Laboratory data

composition	unit cell (experimental)
La2U2Se9 (Pmma, 100 K)	a = 10.92 Å, b = 5.61 Å, c = 10.703 Å, 25.22 Å³ per atom
LiCaFeF6 (P-31c, powder)	a = 5.13 Å, c = 9.777 Å
ErHSO5 (P21/c, 90 K)	10.92 Å³ per atom
Ta2ZnO6 (Pbcn)	a = 4.702 Å, b = 17.094 Å, c = 5.07 Å, 11.32 Å³ per atom
Zr5P7Pd9 (Amm2)	a = 3.815 Å, b = 26.319 Å, c = 6.511 Å, 15.57 Å³ per atom
Cd2.94In0.06As2 (I41/acd, doped, tetragonal, 300 K)	a = 12.643 Å, c = 25.44 Å
KTh2P3O12 (C2/c)	13.34 Å³ per atom
Na5CuSO2 (P4/mmm)	a = 4.55 Å, c = 8.192 Å